Another example is hafnium triselenide, with a bandgap of around 1.02 eV.

Hf2Rh is a metallic conductor, and has no bandgap.

Hf2Se3S has a 1.35 eV bandgap.

The bandgap of BaHf0.54Zr0.46S3 is around 1.94 eV.

HfOsP is metallic, so its bandgap is 0 eV.

GaHf2 is a metallic conductor, and has no bandgap.